Reported measurements

ZnS (F-43m, film): Fraction x of S replaced by Te at which the lattice constant of ZnS1-xTex, which grows with Te as Vegard's rule expects, matches that of the GaAs substrate | experimental | value 0.37 Te fraction x